Measured properties

formula	gap (negative if inverted) (experimental) [eV]
PbSe (Fm-3m, at 4.2 K, by magneto-optical Landau-level spectroscopy, on a film)	0.14